Some typical values of the bandgap are 0 eV for Ge10Rh4Y5, 2.31 eV for Ba2YInSe5, 0 eV for YB2Ru3, 1.5 eV for YN, 1.9 eV for Y2Ti2O5S2, 6.16 eV for Cs2NaY0.997Ce0.003Br6, 1.68 eV for Y2NiMnO6, 1.36 eV for Ba2YInTe5, 0 eV for RhY3 and 4.4 eV for YNbO4.